Laboratory data

- Cs2AgBiCl6 (Fm-3m, give or take 1, at 293 K, by Brillouin light scattering, on a single crystal): elastic constant C44 (experimental) 8.6 GPa
- Hf (P63/mmc, 300 K): elastic constant C44 (experimental) 55.7 GPa
- Fe2NiO4 (Fd-3m): elastic constant C44 (experimental) 82.3 GPa
- Cu (Fm-3m, fcc, 300 K): elastic constant C44 (experimental) 74.64 GPa
- GeO2 (P3221): elastic constant C44 (experimental) 37 GPa
- TiO2 (P42/mnm, 300 K): elastic constant C44 (experimental) 123.8 GPa
- Dy2Ti2O7 (Fd-3m, at room temperature, by resonant ultrasound spectroscopy, on a single crystal): elastic constant C44 (experimental) 97.4 GPa
- Ca3TaGa1.5Al1.5Si2O14 (P321, 296 K): elastic constant C44 (experimental) 48.2 GPa
- Mn3Al2(SiO4)3 (Ia-3d, 295 K): elastic constant C44 (experimental) 95 GPa
- KMgF3 (Pm-3m, 298 K): elastic constant C44 (experimental) 50 GPa
- InSb (F-43m, 300 K): elastic constant C44 (experimental) 30.2 GPa
- Ti3Al (P63/mmc): elastic constant C44 (experimental) 62.4 GPa
- ZnSe (F-43m): elastic constant C44 (experimental) 41.2 GPa
- Gd3Ga5O12 (Ia-3d): elastic constant C44 (experimental) 90.2 GPa
- Pb3MgNb2O9 (Pm-3m): elastic constant C44 (experimental) 68.5 GPa
- C (P63/mmc, 300 K): elastic constant C44 (experimental) 4.95 GPa
- K2ClBr (Fm-3m, 300 K): elastic constant C44 (experimental) 5.9 GPa
- Ge3Pb5O11 (P3, 298 K): elastic constant C44 (experimental) 22.3 GPa
- ThO2 (Fm-3m): elastic constant C44 (experimental) 79 GPa
- Y3Al5O12 (Ia-3d): elastic constant C44 (experimental) 115 GPa